Experimental results

PuAl2 (Fd-3m) by measurement -> unit cell a = 7.84 Å
Na2TiO3 (C2/c, powder, beta, monoclinic) by measurement -> unit cell a = 13.02 Å, b = 13.92 Å, c = 9.53 Å
C8H36B6MgO2 (P21212, 193 K) by measurement -> unit cell a = 7.34 Å, b = 15.59 Å, c = 8.33 Å, 9.0 Å³ per atom
AgNiO2 (P6322, powder, 2H delafossite, charge-ordered tripled cell, 2 K) by measurement -> unit cell a = 5.08 Å, c = 12.25 Å
Li2PtF6 (P21/c) by measurement -> unit cell 11.0 Å³ per atom
CeIr3 (R-3m, rhombohedral PuNi3 type, hexagonal setting) by measurement -> unit cell a = 5.29 Å, c = 26.22 Å
Co2AsClO4 (P21/m) by measurement -> unit cell 14.0 Å³ per atom
Ba2YPaO6 (Fm-3m, powder) by measurement -> unit cell a = 8.72 Å
GaH10C2N (C2/c, 150 K) by measurement -> unit cell 9.8 Å³ per atom
Cr2TeO6 (P42/mnm) by measurement -> unit cell a = 4.55 Å, c = 9.01 Å, 10.3 Å³ per atom
CoCr1.95Zr0.05O4 (Fd-3m, doped, cubic spinel) by measurement -> unit cell a = 8.31 Å
PrTiNbO6 (Pnma, powder, orthorhombic, Ti/Nb statistically mixed, Pnma setting, 300 K) by measurement -> unit cell a = 10.97 Å, b = 7.52 Å, c = 5.38 Å
FeCuO2 (R-3m) by measurement -> unit cell a = 3.03 Å, c = 17.17 Å, 11.4 Å³ per atom
NdGaO3 (Pnma, 295 K) by measurement -> unit cell c = 5.43 Å
V4ZnH4C4N2O10 (Cmcm, 223 K) by measurement -> unit cell a = 14.42 Å, b = 6.97 Å, c = 11.48 Å, 11.5 Å³ per atom
Au0.91Ni0.09Sn4 (Ccce) by measurement -> unit cell a = 6.52 Å, b = 11.68 Å, c = 6.49 Å